Reported measurements

According to lab measurements, FePd (Fm-3m, for Fe) has an ordered moment of 2.95 μB.

In the laboratory, FeI2 (P-3m1, for Fe) shows an ordered moment of 3.7 μB.

According to lab measurements, BaCu2Si2O7 (Pnma, for Cu) has an ordered moment of 0.16 μB.

According to lab measurements, In0.84Fe0.16Sb (F-43m, zinc blende, for Fe, 10 K) has an ordered moment of 3.39 μB.

According to lab measurements, FeF2 (P42/mnm, at a low temperature, for Fe) has an ordered moment of 4.05 μB.

According to lab measurements, HoMgPb (I4/mmm, powder, for Ho, 2 K) has an ordered moment of 9.56 μB.

In the laboratory, Tb3Co3.25Al0.75 (Cmcm, for Co, 1.5 K) shows an ordered moment of 0.62 μB.

According to lab measurements, CeMnSi (P4/nmm, powder, for Mn, 1.4 K) has an ordered moment of 2.7 μB.

According to lab measurements, Ca2MnO4 (I41/acd, powder, for Mn, 1.5 K) has an ordered moment of 2.6 μB.

In the laboratory, Mn(BiTe2)2 (R-3m, powder, for Mn, 10 K) shows an ordered moment of 4.04 μB.

According to lab measurements, Na4FeO4 (P-1, powder, for Fe, 2 K) has an ordered moment of 3.36 μB.

According to lab measurements, BaNd2CoO5 (Immm, powder, for Nd, 1.5 K) has an ordered moment of 2.55 μB.

In the laboratory, BaFe2As2 (Fmmm, powder, for Fe, 1.7 K) shows an ordered moment of 0.756 μB.

According to lab measurements, Hf3TaFe8 (P63/mmc, for Fe, 2 K) has an ordered moment of 1.02 μB.

In the laboratory, DyOCl (P4/nmm, powder, tetragonal PbFCl-type, for Dy, 3.5 K) shows an ordered moment of 10.1 μB.

According to lab measurements, Mn3Ir0.8Co0.2Si (P213, for Mn, 10 K) has an ordered moment of 2.71 μB.

According to lab measurements, Sr2TmRuO6 (P21/c, powder, for Ru, 10 K) has an ordered moment of 1.5 μB.

In the laboratory, Fe3Al (Fm-3m, for Fe) shows an ordered moment of 2.18 μB.

In the laboratory, YbRu2Ge2 (I4/mmm, powder, for Yb, 1.9 K) shows an ordered moment of 2.9 μB.

According to lab measurements, Fe2TeO6 (P42/mnm, powder, for Fe, 4.2 K) has an ordered moment of 4.19 μB.

In the laboratory, La0.2Y0.8MnSi (P4/nmm, for Mn, 2 K) shows an ordered moment of 2.1 μB.

According to lab measurements, Er2Ni1.78In (P4/mbm, for Er, 1.6 K) has an ordered moment of 6.5 μB.

According to lab measurements, MnNi0.15Cu0.85Sb (F-43m, for Mn, 1.5 K) has an ordered moment of 3.38 μB.

In the laboratory, Sr3Fe2O5Cl2 (I4/mmm, at a low temperature, by neutron diffraction, on a powder, for Fe) shows an ordered moment of 4.4 μB.

According to lab measurements, UIn3 (Pm-3m, for U) has an ordered moment of 1 μB.

In the laboratory, Sr2TbRuO6 (P21/c, powder, for Tb, 10 K) shows an ordered moment of 4.98 μB.

According to lab measurements, NiMoO4 (C2/m, powder, for Ni, 1.5 K) has an ordered moment of 1.62 μB.

According to lab measurements, CeRhSi3 (I4mm, in a spin-density wave, by neutron diffraction, for Ce) has an ordered moment of 0.12 μB.

According to lab measurements, CeGe3Ir (I4mm, powder, for Ce, 1.5 K) has an ordered moment of 0.62 μB.

In the laboratory, Eu0.8La0.2FeAs2 (P21/m, doped, 112-type monoclinic, for Fe, 6 K) shows an ordered moment of 0.84 μB.

In the laboratory, Mn2CrSbO6 (P21/c, powder, for Cr, 2 K) shows an ordered moment of 2.7 μB.

According to lab measurements, Y2Ru2O7 (Fd-3m, roughly, by neutron scattering, for Ru) has an ordered moment of 1.36 μB.